Eg(K₂SrTa₂O₇) = 3.8 eV.

Another example is K₃GeS₃(OH)(H₂O), with a forbidden gap of about 3.7 eV.

KZrCuS₃'s forbidden gap is around 1.4 eV.

Take the forbidden gap of K₇NbAs₄ to be approximately 1.8 eV.